Gap
- Cu2CdGeS3.2Se0.8: 1.88 eV
- cadmium selenochromite (CdCr₂Se₄): 1.3 eV
- Cd0.95Be0.05Te: 1.64 eV
- cadmium metastannate: 3.0 eV
- Cs₂CdGe₃Se₈: 2.49 eV
- cadmium ferrite: 2.3 eV
- cadmium telluromolybdate: 3.59 eV
- cadmium osmate (Cd₂Os₂O₇): 0.08 eV
- CdLa₂S₄: 2.6 eV
- Cd0.9716Zn0.0284Te: 1.53 eV